BiSeBr
Band gap: 1.5 eV

Bi2ClIO2
Band gap: 1.86 eV